HgCr2Se4
Bandgap: 0.84 eV

Tl2Hg3Se4
Bandgap: 1.57 eV

Ho
Bandgap: 0 eV

HoNi2B2C
Bandgap: 0 eV

Ho2S3
Bandgap: 2.58 eV

HoVO4
Bandgap: 3.79 eV